Another example is CaF₂, with a forbidden gap of 12.0 eV. ScCuCa0.03O2 has a 3.9 eV forbidden gap. Ca has a forbidden gap of 0 eV. It is a metal. The forbidden gap of CaBi₄Ti₄O₁₅ is approximately 3.36 eV. CaLa₄Ti₄O₁₅ has a 3.79 eV forbidden gap. CaIr₂ is a metallic conductor, and has no forbidden gap. Take the forbidden gap of CaAl₂S₄ to be 4.63 eV. How wide is the forbidden gap in CaTiO₃? It's about 3.5 eV. The forbidden gap of Ca₂PbO₄ is around 2.94 eV. Ca₂Sn is characterized by a forbidden gap of about 0.9 eV.